HfS1.2Se0.8 is a semiconductor with a gap of approximately 1.66 eV. Take the gap of CdGa2S2Se2 to be 2.67 eV. SnS0.83Se1.17 is characterized by a gap of 1.53 eV. MoSe2 is known to have a gap of approximately 1.1 eV. $E_g$(In0.4Ga1.6HgSe4) = 1.99 eV. LiInSe2 is a semiconductor whose gap is approximately 2.86 eV.